For Fe2Ge2La, the band gap is zero.

Zr2Fe is a metal (Eg = 0 eV).

CaFe4Sb12 is a metal, with no band gap.

The valence and conduction bands of Fe1.4Ga0.6O3 are separated by about 2.46 eV.